With a band gap of about 2.31 eV, Ba2YInSe5 is a semiconductor.

Ce3PdIn11 has no band gap: it is a metal.